Some typical values of the band gap are 1.31 eV for Cu2.09Zn1.06Ge0.95Se4 and 1.2 eV for dicopper selenide.